What is the band gap of UCoSn? It has none, as it is a metal.

Cs2Sn2Br3I3's band gap is about 1.56 eV.

BaSn2S5 is characterized by a band gap of about 2.35 eV.

Sn3N4 and InTlSnS4 have band gaps of 1.55 and 1.8 eV, respectively.

The valence and conduction bands of CdSnO3 are separated by about 3.0 eV.